Laboratory data

Experiments find that C15H23 (P-1, 100 K) has a unit cell of 7.95 Å³ per atom.
Experiment gives C7H7BrO2 (P21, 100 K) a unit cell of 10.61 Å³ per atom.
Experiments find that Rb5B19O31 (C2/c) has a unit cell of 12.63 Å³ per atom.
Experiment gives La2Fe4Sb5 (I4/mmm, 298 K) a unit cell of a = 4.341 Å, c = 26.271 Å.
Experiments find that GdCd4B3O10 (Cm, 293 K) has a unit cell of 12.04 Å³ per atom.
Experiment gives Pr3IrO7 (Cmcm, powder, orthorhombic defect-fluorite, Cmcm setting, 300 K) a unit cell of a = 10.97 Å, b = 7.42 Å, c = 7.53 Å.
Experiment gives Ca1.975Sr0.025SiO4 (P21/c) a unit cell of a = 5.511 Å, b = 6.762 Å.
Experiments find that AsS (P21/c, 293 K) has a unit cell of 24.95 Å³ per atom.